Cr₂GaC has a gap of 0 eV. It is a metal.

It takes around 2.5 eV to lift an electron across the gap of FeCr₂O₄.

SrCr₂As₂ is a metallic conductor, and has no gap.

Cr₂AlC is a metal, with no gap.